Table 5. Band gap of some solids
Material	$E_g$ (eV)
Li2MnSnSe4	2.03
Li2In2GeSe6	2.3
Cs2ZnSn3Se8	2.12
Li2BaSiSe4	2.47
CsZnYSe3	2.41
LaBiSSeO	0.5
AgInGeSe4	1.58
chromium antimony triselenide	0.7
Pb0.6Ge0.4Se	0.4
SnS1.62Se0.38	1.79